CH4N2S (Pnma, 293 K) | lab-measured | elastic constant C22 25.95 GPa
U (Cmcm, 300 K) | lab-measured | elastic constant C22 199 GPa